The accepted value for the gap of calcium thioaluminate is 4.63 eV.

CaIr₂ is a metal, with no gap.